Some typical values of the band gap are 5.9 eV for BaTeH2(OF2)2, 5.35 eV for RbCdCO3F, 2.1 eV for ferric iodate (Fe(IO3)3), 2.5 eV for iron(II) chromite (FeCr2O4), 2.1 eV for Bi2Fe4O9, 2.6 eV for YFO (YFeO3), 0 eV for Bi3Fe, 3.2 eV for FeC2(SN)2, 0 eV for Tm2Fe3Si5 and 1.38 eV for In2FeS4.